| Compound | E_g (eV) |
|---|---|
| BaLa₄Ti₄O₁₅ | 3.85 |
| titanium(IV) selenide (TiSe₂) | 0.08 |
| titanium trisulfide | 1.07 |
| IrTi | 0 |